La3AsS5Br2's bandgap is 2.83 eV.

Cu6PS5Br is characterized by a bandgap of approximately 2.2 eV.